Measured properties

formula, source, unit cell
Cr2S3 (R-3), lab-measured, "a = 5.94 Å, c = 16.67 Å"